Table 1. Band gap of some solids
Material	Eg (eV)
Ca2Ge7O16	5.5
Ca2CdP2	1.98
Ca3V2O8	3.55
CaPd2As2	0
Ca2SnS4	2.32
CaAuIn2	0